Some typical values of the band gap are 3.14 eV for Pb₂V₃Se₅O₁₈, 1.1 eV for LaVO₃, 1.0 eV for YTiO₃ and 2.7 eV for YVSe₂O₈.